Reported measurements

By experiment, one obtains for SrRuO3 (Pnma, powder, 300 K) a unit cell of a = 5.537 Å, b = 7.852 Å, c = 5.573 Å.
By experiment, one obtains for C5H10N2NiO8 (P-1, 200 K) a unit cell of a = 6.109 Å, b = 7.691 Å, c = 10.741 Å.
Measurements on Li2SO4 (P21/c) yield a unit cell of 11.71 Å³ per atom.
Measurements on Rb2U2O7 (P21/c) yield a unit cell of 17.53 Å³ per atom.